GaAs0.4P0.6 has an energy gap of approximately 2.1 eV. The energy gap of argon (Ar) is 14.2 eV. For Al0.25Ga0.25In0.5P, E_g = 2.25 eV. Pd2ZrAl has no energy gap: it is a metal. Th3Al2 has an energy gap of 0 eV. It is a metal. LiAlB14 exhibits an energy gap of approximately 1.82 eV.